Table 9. Bandgap of some solids
Material	E_g (eV)
Na0.5Bi2.5Nb2O9	3.46
triniobium aluminide (Nb₃Al)	0
Nb₃As	0
dysprosium orthoniobate	4.93
Nb₂AsC	0
NbPS	0
LN	4.0
LiNb0.55Ta0.45O3	3.97
yttrium orthoniobate (YNbO₄)	4.4
Zr0.75Nb0.25B2	0